Zinc cyanamide (ZnCN2) has a wider band gap (4.32 eV) than Cs2ZnGe3S8 (3.32 eV).